Bandgap
- SrTb2S4: 2.88 eV
- Cu(NCS)2: 1.3 eV